Laboratory data

compound & method & linear thermal expansion coefficient [10⁻⁶/K] \\
\hline
ZrNiSn (F-43m, 323 to 673 K) & experiment & 11 \\
PbSO4 (Pnma, along b, 300 K) & experiment & 14.3 \\